Table 5. Gap of some solids
Material	E_g (eV)
Y₄Ti(SeO)₄	0.32
Pb₂V₃Se₅O₁₈	3.14
LiNiO₂	0.4
LaZnAsO	1.5